compound & method & resistivity [μΩ cm] \\
\hline
YbPd2Sn (Fm-3m, polycrystal, 300 K) & experiment & 56 \\
TaSiAs (P4/nmm, nanostructure, 725 nm, 300 K) & experiment & 398 \\
BaFe1.84Co0.16As2 (I4/mmm, doped, 122 iron pnictide, in the basal plane, 295 K) & experiment & 415 \\
UAs0.94Se1.06 (P4/nmm, in the basal plane, 300 K) & experiment & 275 \\
U(SiIr)2 (P4/nmm, in the basal plane, 295 K) & experiment & 240 \\
FeIr4 (Fm-3m, 295 K) & experiment & 21 \\
FeAs (Pnma, along b, 300 K) & experiment & 300 \\
BaFe2Al9 (P6/mmm, hexagonal BaFe2Al9 type, along c, 300 K) & experiment & 144 \\
Sr0.2Ca0.8RuO3 (Pnma, film, 77 nm, perovskite, 280 K) & experiment & 215 \\
Ru (P63/mmc, 295 K) & experiment & 7.8 \\
Mo0.93Ta0.07 (Im-3m, 273 K) & experiment & 7.4 \\
TaC0.994 (Fm-3m, 293 K) & experiment & 26 \\
TaAs (I41md, 300 K) & experiment & 35 \\
YB6 (Pm-3m, CaB6-type cubic, 300 K) & experiment & 28 \\
Np (Pnma, 295 K) & experiment & 122 \\
LaI2 (I4/mmm, 298 K) & experiment & 60 \\